What is the gap of HfGe? It has none, as it is a metal.

HfNi₂Al is metallic, so its gap is 0 eV.

HfV₂ has no gap: it is a metal.

Going from Hf₃N₄ to AlH₃, the gap rises from 1.8 eV to 3.72 eV.

Another example is H₂, with a gap of 15.0 eV.

The conduction band of C₄H₁₀N₂O₄ lies around 5.1 eV above its valence band.

LuH₂ is metallic, so its gap is 0 eV.

With a gap of approximately 6.8 eV, NH₄H₂PO₄ is an insulator.

C₁₄H₁₄N₂O₂ has a 2.5 eV gap.